Measured properties

TcO3F (P21/c, 158 K) | measured | unit cell 13.40 Å³ per atom
Cs2Ga2Se5 (C2/c, powder, 293 K) | measured | unit cell b = 7.411 Å
Ba8Al10.39Si35.61 (Pm-3n, powder, type I clathrate) | measured | unit cell a = 10.56 Å
Ce2Rh2Ga (C2/m, monoclinic low-temperature phase) | measured | unit cell a = 9.401 Å, c = 7.595 Å
SrMgSnSe4 (Fdd2, 293 K) | measured | unit cell a = 21.76 Å, b = 21.858 Å, c = 13.406 Å, 28.47 Å³ per atom
C13H11ClN (P21, 153 K) | measured | unit cell 11.58 Å³ per atom
FeAsO4 (P21/c, powder) | measured | unit cell b = 8.079 Å
NdSe (Fm-3m) | measured | unit cell a = 5.879 Å, 25.40 Å³ per atom
GaMo4Se8 (R3m, 2 K) | measured | unit cell a = 7.222 Å, c = 17.435 Å, 20.19 Å³ per atom
Cs2KMnC6N6 (P21/c, 10 K) | measured | unit cell 21.67 Å³ per atom
NiPbO3 (R3c) | measured | unit cell a = 5.363 Å, c = 14.09 Å
Cd0.9Zn0.1S (P63mc) | measured | unit cell a = 4.123 Å, c = 6.66 Å